VTa3S6 is a metallic conductor, and has no band gap. What is the band gap of GaV? It has none, as it is a metal. Take the band gap of trivanadium pentoxide to be 0.62 eV. URh2Ge2 has no band gap: it is a metal. The band gap of U6Ni is 0 eV, as it is metallic. URhSi has a band gap of 0 eV. It is a metal.